It takes approximately 1.78 eV to lift an electron across the gap of CsCdInTe₃. For EuAuIn, the gap is zero. In0.821Ga0.179As has a gap of 0.54 eV. Zinc indium selenide (ZnIn₂Se₄) is a semiconductor with a gap of approximately 1.82 eV. AgIn₂ is a metal, with no gap. What is the gap of Ba3In2O5Cu2S0.5Se1.5? It is about 1.44 eV.